compound & method & value [Se atoms per formula unit] \\
\hline
CoS2 (Pa-3): Approximate Se content x in CoS2-xSex at the limit of ferromagnetism at 0 K (10% of S replaced); above it the Curie temperature and moment fall rapidly, and x = 0.30 shows no well-defined ferromagnetic transition down to 4.2 K & experiment & 0.2 \\